## PbTe (Fm-3m, rocksalt, 100 K)
Measured results
highest zone-centre phonon: 25.81 cm⁻¹

## KRb2ScF6 (Fm-3m, 295 K)
Measured results
highest zone-centre phonon: 505 cm⁻¹

## As1.088Sb0.912O3 (P21/c)
Measured results
highest zone-centre phonon: 817 cm⁻¹

## Sr3Ir2O7 (Ccce, 10 K)
Measured results
highest zone-centre phonon: 629.1 cm⁻¹

## Co3O4 (Fd-3m, roughly, at room temperature, by Raman scattering, on a polycrystal)
Measured results
highest zone-centre phonon: 690 cm⁻¹

## C10H10N18O8 (P21/c)
Measured results
highest zone-centre phonon: 3379 cm⁻¹

## S (Fddd)
Measured results
highest zone-centre phonon: 476.8 cm⁻¹

## BeAl1.9917Cr0.0067Fe0.0016O4 (Pnma, 295 K)
Measured results
highest zone-centre phonon: 957 cm⁻¹

## CsVOF4 (Pnma)
Measured results
highest zone-centre phonon: 1031 cm⁻¹

## BaTiO3 (P4mm, powder, tetragonal perovskite, 300 K)
Measured results
highest zone-centre phonon: 520 cm⁻¹

## BP (F-43m, zinc blende, 300 K)
Measured results
highest zone-centre phonon: 794 cm⁻¹

## K2IrBr6 (Fm-3m, 295 K)
Measured results
highest zone-centre phonon: 233 cm⁻¹